Values from experiment

BaIrO3 (C2/m, 9-layer polytype, powder, 295 K): relative change of the lattice constant b with pressure, up to 10 GPa at room temperature by measurement -> value -0.18 %/GPa
CaF2 (Fm-3m, 298 K): relative change of the thermal conductivity per GPa of pressure (positive for a rise), near ambient pressure, from measurements up to 1 GPa at about 298 K by measurement -> value 11 %/GPa